Ca0.98Mg0.02TiO3 has a wider band gap (3.44 eV) than Bi3TiNbO9 (3.1 eV). CsTe2O6 is a semiconductor with a band gap of approximately 1.36 eV. For BiPO4 (P21/c), $E_g$ = 3.85 eV. Ti0.9375V0.0625O2 is characterized by a band gap of 2.91 eV. How wide is the band gap in Ba2ZnTeO6? It's 3.52 eV.